The band-gap energy is 3.0 eV for Bi2W2O9, 0 eV for SrIrO3, 3.1 eV for Ag2Nb4O11 and 6.26 eV for RbZn2BO3Cl2.